Table 2. Band gap of some solids
Material	E_g (eV)
NpIr₂	0
IrSb₂	0.98
EuIr₂	0
Li₂IrO₃	0.34
UIr₃	0
Ge₂Ir₂La	0